The band gap in Cs4GeP4S12 amounts to approximately 3.1 eV. Cs(SbS2)2 is characterized by a band gap of around 2.05 eV. CsZnErTe3 and caesium telluride have band gaps of 2.12 and 3.3 eV, respectively. Another example is CsCu2Br3, with a band gap of 3.89 eV. CsZnLaTe3 is a semiconductor whose band gap is 2.12 eV. CsZr0.5W1.5O6 is characterized by a band gap of 3.5 eV. It takes 2.36 eV to lift an electron across the band gap of caesium antimony bromide. With a band gap of 2.47 eV, Cs3Bi0.4Sb1.6Br9 is a semiconductor. With a band gap of 0.5 eV, cesium bismuthide (Cs3Bi) is a semiconductor.